Values from experiment

[measured] Sr3Sc2O5Fe2As2 (I4/mmm, powder, tetragonal layered Sr3Sc2O5Cu2S2 type): unit cell = a = 4.069 Å, c = 26.876 Å
[measured] C2H7B7P2ICl (P21/c, 150 K): unit cell = 13.39 Å³ per atom
[measured] SrZn2P2 (P-3m1, film): unit cell = a = 4.117 Å, c = 7.151 Å
[measured] LiGaO2 (Pna21, orthorhombic wurtzite-like, Pna21 setting, 300 K): unit cell = a = 5.402 Å, b = 6.372 Å, c = 5.007 Å
[measured] Mg2Si (Fm-3m): unit cell = a = 6.35 Å, 21.34 Å³ per atom
[measured] Ba2PdO2Cl2 (I4/mmm, powder, 295 K): unit cell = a = 4.129 Å, c = 16.808 Å
[measured] DyI3 (R-3, powder): unit cell = c = 20.833 Å
[measured] Ag2B8O13 (P21/c): unit cell = 10.81 Å³ per atom
[measured] InPF6 (Fm-3m, powder): unit cell = a = 8.07 Å
[measured] C4H5IN2O (P-1, 293 K): unit cell = a = 6.526 Å, b = 7.349 Å, c = 7.64 Å
[measured] NdFe2Al10 (Cmcm, powder, orthorhombic YbFe2Al10 type, 300 K): unit cell = a = 9.015 Å
[measured] LaOF (Fm-3m): unit cell = a = 5.756 Å
[measured] K9Sm3Si12O32F2 (P-1, 294 K): unit cell = 15.42 Å³ per atom
[measured] Ag2Pd3 (Fm-3m): unit cell = a = 3.969 Å
[measured] BaBeF4 (Pnma): unit cell = a = 8.73 Å, b = 5.65 Å, c = 6.613 Å, 13.59 Å³ per atom
[measured] Zr2Pd (I4/mmm): unit cell = a = 3.309 Å, c = 10.892 Å, 19.87 Å³ per atom
[measured] C13H20Br2O5 (P1, 173 K): unit cell = 9.97 Å³ per atom
[measured] Fe0.97Co0.03Ge2 (I4/mcm, 4.2 K): unit cell = a = 5.889 Å, c = 4.934 Å
[measured] BaFCl0.5Br0.5 (P4/nmm): unit cell = a = 4.44 Å, c = 7.32 Å
[measured] TbSi2Ru2 (I4/mmm): unit cell = a = 4.156 Å, c = 9.573 Å, 16.53 Å³ per atom
[measured] C38H16O4 (P-1, 298 K): unit cell = a = 3.839 Å, b = 16.867 Å, c = 26.618 Å
[measured] CaMgNi4 (Fd-3m, 297 K): unit cell = a = 6.971 Å
[measured] YO2 (P21/c): unit cell = 17.16 Å³ per atom
[measured] CoP2 (P21/c, powder): unit cell = a = 5.55 Å, b = 5.54 Å, c = 5.61 Å